Laboratory data

composition, source, elastic constant C66 [GPa]
"GaN0.99O0.01 (P63mc, doped, wurtzite, 293 K)", experimental, 113
Ti5Si3 (P63/mcm), experimental, 89
"Sr2RuO4 (I4/mmm, 300 K)", experimental, 61
Co (P63/mmc), experimental, 71
"CeRhIn5 (P4/mmm, tetragonal HoCoGa5 type, 300 K)", experimental, 42